Table 9. Forbidden gap of some solids
Material	$E_g$ (eV)
KSbS₂	1.67
Cs₂HgSn₃S₈	2.72
LaS₃Y	2.0
RuS1.92	1.29